The valence and conduction bands of YVSe₂O₈ are separated by 2.7 eV. LaFS0.81Se0.19 is a semiconductor whose bandgap is 2.53 eV. Tl₂Hg₃Se₄ is a semiconductor. Its bandgap is around 1.57 eV. Consider RhSe₃, which has a bandgap of 0.7 eV. For Tl₄SnSe₄, the bandgap is 1.5 eV. It takes 2.5 eV to lift an electron across the bandgap of MnSe.